| Material | Band-gap energy (eV) |
|---|---|
| dimagnesium silicate | 8.7 |
| CePt2Si2 | 0 |
| Ir4Lu5Si10 | 0 |
| RuSi0.5Ge0.5 | 0.2 |
| LiLaSiS4 | 3.71 |
| praseodymium monosilicide (PrSi) | 0 |